For C20H6F12N2S2, Eg = 2.91 eV. AgF2 is a semiconductor whose band gap is about 2.2 eV. RbCaF3 exhibits a band gap of 10.9 eV. EuAgSeF possesses a band gap of 2.11 eV.